The conduction band of SrNb2O6 lies around 4.18 eV above its valence band. KNb3O8 and Ba2YNbO6 have band gaps of 3.7 and 3.8 eV, respectively. Nb2InC has no band gap: it is a metal. The conduction band of Na2Nb4O11 lies 3.6 eV above its valence band. Going from NbS2Cl2 to LiNb0.55Ta0.45O3, the band gap rises from 1.89 eV to 3.97 eV. Nb5Sb4 is a metal (Eg = 0 eV). Another example is Bi2InNbO7, with a band gap of about 2.7 eV. The band gap of Nb3Tl is 0 eV, as it is metallic.